| compound | elastic constant C11 [GPa], experimental |
|---|---|
| Bi2Te3 (R-3m, 280 K) | 68 |
| GaAsO4 (P3121) | 59 |
| Tl (P63/mmc, 300 K) | 41 |
| InAs (F-43m) | 83 |
| Fe0.99Mg0.01CO3 (R-3c) | 229 |
| Fe1.024Ni0.976 (Fm-3m) | 212 |
| MgCO3 (R-3c) | 260 |
| Mn2.43Fe0.47Ca0.12Al1.98Si3O12 (Ia-3d, 298 K) | 303 |